| composition | unit cell, lab-measured |
|---|---|
| H9C6N2Cl (P21/c, 100 K) | 10.12 Å³ per atom |
| HfCo (Pm-3m) | a = 3.164 Å, 15.84 Å³ per atom |
| Re2Cl5O4 (P1) | c = 8.08 Å |
| Nd4CdPt (F-43m, powder) | a = 14.007 Å |
| Cs2TeCl6 (Fm-3m) | a = 10.449 Å, 31.69 Å³ per atom |
| Li2BPt3 (P4332) | a = 6.755 Å, 12.84 Å³ per atom |
| La2Rh3Ge5 (Ibam, powder, U2Co3Si5-type orthorhombic) | a = 10.149 Å, b = 12.185 Å, c = 6.033 Å |
| Mn2P2S6 (C2/m, powder, monoclinic layered, 300 K) | a = 6.05 Å, b = 10.52 Å, c = 6.8 Å |
| SrLuCuTe3 (Cmcm, 293 K) | c = 11.141 Å |
| LuAlB4 (Cmmm, 298 K) | a = 7.289 Å, b = 9.286 Å, c = 3.504 Å |
| Pr2P2AuO (C2/m, 293 K) | 19.89 Å³ per atom |
| PbZr0.14Ti0.56Pd0.3O3 (P4mm, ceramic, tetragonal perovskite, 300 K) | a = 3.953 Å, c = 4.14 Å |
| Na2Cd3Si3O10 (C2/c) | 12.68 Å³ per atom |
| TmGeAu (P63mc, 295 K) | a = 4.388 Å, c = 7.159 Å |
| URu2Si1.72P0.28 (I4/mmm, doped, tetragonal ThCr2Si2-type, 2 K) | a = 4.121 Å, c = 9.571 Å |
| SmCuSn (P63mc) | c = 7.461 Å |